For BaCdGeSe4, the band gap is 1.77 eV. Hg0.316Cd0.684Se is a semiconductor with a band gap of 1.03 eV. AgTlSe2 (Eg = 0.72 eV) is a semiconductor. Consider BeSe, which has a band gap of 4.2 eV.